GeTe and La4Ge3S6O6 have band gaps of 0.7 and 3.67 eV, respectively.